Some typical values of the band-gap energy are 2.7 eV for SrGeO3 (Pm-3m), 3.1 eV for SrCuSF, 0 eV for SrPt2As2, 1.93 eV for SrBi2O6, 1.8 eV for MgSrSnSe4, 4.35 eV for Sr2SiS4, 3.15 eV for Sr2GeGa2S6O, 3.75 eV for Sr3V2O8, 0 eV for SrCu2Sb2 and 0 eV for SrPb3.